Table 8. Band-gap energy of some solids
Material	$E_g$ (eV)
Rb₂HC₃N₃O₃	4.96
AgScO₂	3.8
Na₂Ti₆O₁₃	3.5
Ti0.9532V0.0468O2	3.12